Values from experiment

composition, source, unit cell
SrO (Fm-3m), experimental, "a = 5.16 Å, 17.2 Å³ per atom"
"Zn2NCl (Pna21, 293 K)", experimental, "a = 6.14 Å, b = 7.39 Å, c = 5.94 Å"
"CaNi2 (Fd-3m, powder, cubic Laves phase)", experimental, a = 7.25 Å
"NaIrF6 (R-3, powder)", experimental, "a = 5.37 Å, c = 14.7 Å"
NbN (Fm-3m), experimental, "a = 4.38 Å, 10.5 Å³ per atom"
Rb2CrO4 (Pnma), experimental, "a = 8 Å, b = 6.07 Å, c = 10.72 Å, 18.6 Å³ per atom"
Bi2Pd (C2/m), experimental, 24.9 Å³ per atom
Ag9Pd (Fm-3m), experimental, a = 4.06 Å
Na3B6PO13 (Pnma), experimental, "a = 9.37 Å, b = 16.23 Å, c = 6.72 Å, 11.1 Å³ per atom"
KAuI4 (P21/c), experimental, 38.9 Å³ per atom
"VCu13Sn3S16 (P-43n, 293 K)", experimental, "a = 10.83 Å, 19.2 Å³ per atom"
CsBO2 (R-3c), experimental, "a = 13.64 Å, c = 8.37 Å, 18.7 Å³ per atom"
Cr3Mo2 (Im-3m), experimental, a = 3.01 Å
"Cu2CoSnSe4 (I-42m, powder, 295 K)", experimental, "a = 5.67 Å, c = 11.33 Å"
Al9Rh2 (P21/c), experimental, b = 6.43 Å
Ta0.4Ti0.15V0.15Cr0.15Nb0.15Se2 (P-3m1), experimental, "a = 3.5 Å, c = 6.12 Å"